Bandgap
- Sn₄As₃: 0 eV
- Sr0.98Ba0.02SnO3: 3.97 eV
- Li₂SnS₃: 2.38 eV
- ZnSnAs₂: 0.7 eV
- Ba3Sn0.87Bi2.13Se8: 0.79 eV
- SnP₂S₆: 2.3 eV